Reported measurements

compound & method & value [1e-6 per atm] \\
\hline
Ag (Fm-3m, 273 K): Fractional decrease of silver's resistivity per atmosphere of hydrostatic pressure, -(1/rho)(d rho/dp), at 0 degC, corrected for the wire's change of size; positive means the resistivity falls under pressure & experiment & 3.9 \\